Measured properties

formula, source, unit cell
"MnAl (P4/mmm, powder)", measured, "a = 2.77 Å, c = 3.61 Å"
Fe3Ge (P63/mmc), measured, "a = 5.17 Å, c = 4.22 Å, 12.2 Å³ per atom"